ScCuCa0.05O2's energy gap is approximately 3.93 eV. The valence and conduction bands of Ca2Sb2O2S3 are separated by 2.36 eV. Consider Ca2MgSi2O7, which has an energy gap of 7.0 eV. CaPtSi3 is metallic, so its energy gap is 0 eV. Another example is ScCuCa0.03O2, with an energy gap of approximately 3.9 eV. Another example is CaCuO2, with an energy gap of 1.5 eV. The energy gap is 3.46 eV in CaBi2Nb2O9, against 1.9 eV in CaZn2N2. The energy gap of SrCaTa2(NO2)2 (2.35 eV) is narrower than that of Ca3WO6 (3.6 eV).